composition & method & unit cell \\
\hline
Sn0.856Mg0.144O2 (P42/mnm, film) & experiment & a = 4.74 Å \\
CeSb2 (Cmce, powder, 300 K) & experiment & a = 6.287 Å, b = 6.167 Å, c = 18.242 Å \\
NaErO2 (C2/c) & experiment & 13.46 Å³ per atom \\
LaH4C2SO8 (P21/c) & experiment & 10.85 Å³ per atom \\
Gd6FeBi2 (P-62m, 135 K) & experiment & a = 8.334 Å, c = 4.228 Å, 28.26 Å³ per atom \\
K3AlAs2 (P-1) & experiment & 31.57 Å³ per atom \\
RbMnSb (P4/nmm) & experiment & a = 4.733 Å, c = 8.464 Å, 31.60 Å³ per atom \\
CePO4 (P21/c) & experiment & 12.37 Å³ per atom \\
ReH4C3N2Cl4 (Pbcn, 223 K) & experiment & a = 6.428 Å, b = 15.937 Å, c = 15.592 Å, 14.26 Å³ per atom \\
YbGa4 (I4/mmm) & experiment & a = 4.36 Å, c = 10.56 Å, 20.07 Å³ per atom \\
HoGa3 (P63/mmc) & experiment & a = 6.084 Å, c = 14.061 Å, 18.78 Å³ per atom \\
MgH2O2 (C2/m, 70 K) & experiment & 8.12 Å³ per atom \\
Lu2Fe3O7 (P63/mmc, ceramic, hexagonal layered) & experiment & a = 3.455 Å, c = 28.444 Å \\
Rb2S (Fm-3m) & experiment & a = 7.65 Å, 37.31 Å³ per atom \\
AlVFe2 (Fm-3m) & experiment & a = 5.761 Å \\
V0.994Fe0.006H2O3 (C2/c) & experiment & b = 3.95 Å \\
K2CO3 (P21/c) & experiment & a = 5.64 Å, b = 9.831 Å, c = 6.834 Å \\
La (P63/mmc, film, 300 nm) & experiment & a = 3.769 Å \\
C6H4N3I (Cmce, 120 K) & experiment & a = 7.615 Å, b = 7.899 Å, c = 24.473 Å, 13.14 Å³ per atom \\
FeS2 (Pnnm) & experiment & a = 4.436 Å, b = 5.414 Å, c = 3.381 Å, 13.53 Å³ per atom \\
CaKRu4P4 (P4/mmm, powder, 1144-type tetragonal, 300 K) & experiment & a = 4.048 Å, c = 10.913 Å \\
NaSi3BO8 (P-1) & experiment & 11.33 Å³ per atom \\
LaH2 (Fm-3m) & experiment & a = 5.658 Å, 15.09 Å³ per atom \\
C3N4 (P63/m) & experiment & a = 18.978 Å, c = 2.408 Å \\